| Material | Band gap (eV) |
|---|---|
| K | 0 |
| K3AgSn3Se8 | 1.8 |
| K3Sb (α) | 1.1 |
| KZn2BO3Cl2 | 6.39 |
| KC3 | 0 |
| KBi3S5 | 1.26 |